AuSn is a metallic conductor, and has no bandgap. Take the bandgap of Sn3PO5F to be 3.62 eV. How wide is the bandgap in Li2MnSn3S8? It's approximately 1.28 eV. The bandgap in CsSnCl3 amounts to about 2.8 eV.